Nb3B4 is a metal (E_g = 0 eV).

What is the band gap of La(CoB)2? It has none, as it is a metal.

What is the band gap of B2Ir3La? It has none, as it is a metal.

Rh7B3 has a band gap of 0 eV. It is a metal.

Ni2B is a metal, with no band gap.

Ba2Mg(BO2)6 is known to have a band gap of 6.97 eV.